Reported measurements

[experimental] SbSeI (Pnma, nanostructure): Slope of the (121) interplanar spacing (Pnam axes, chains along c; (112) in standard Pnma) of SbS(1-y)Se(y)I against the Se fraction y, from a linear fit over y = 0 to 1 (0.2984 nm at y = 0; slope uncertainty 0.00016 nm). Positive means the spacing grows as Se replaces S, so replacing all the Se of SbSeI by S shrinks it by 0.00511 nm: value = 0.00511 nm per unit Se fraction